Reported measurements

BPd2 (Pnnm, polycrystal): Solubility of W in Pd2B at 900 °C: W content, to the nearest 0.1 at.%, of the Pd2B phase in three-phase equilibrium with W1-xB3 and boron (no W was found to dissolve) | lab-measured | value 0 at.% W